CeIr3 is a metal ($E_g$ = 0 eV).

CeRh3B2 has a band gap of 0 eV. It is a metal.

CeIrGe3 has a band gap of 0 eV. It is a metal.

The band gap of CeB2Rh2C is 0 eV, as it is metallic.

What is the band gap of CeRu3B2? It has none, as it is a metal.

CeOs4P12 is characterized by a band gap of 0.3 eV.